For PbBi2O6, the band gap is 1.92 eV. For PbTa2V2O11, the band gap is around 2.24 eV. With a band gap of approximately 2.32 eV, lead diiodide (PbI2) is a semiconductor. The valence and conduction bands of PbGd2Te4 are separated by around 0.46 eV. Ta3PbS6 is a metallic conductor, and has no band gap. La3Rh4Pb13 is a metal ($E_g$ = 0 eV).